ZnAl2Se4
Bandgap: 3.5 eV

Cd0.908Zn0.092Te
Bandgap: 1.56 eV

ZnSnP2 (chalcopyrite)
Bandgap: 1.66 eV

Zn2NCl
Bandgap: 3.21 eV

K2ZnSe2
Bandgap: 3.4 eV

Zn
Bandgap: 0 eV

Ce2Zn17
Bandgap: 0 eV

CsZnAgS2
Bandgap: 2.12 eV

Ca2ZnN2
Bandgap: 1.6 eV

Eu(ZnAs)2
Bandgap: 1.12 eV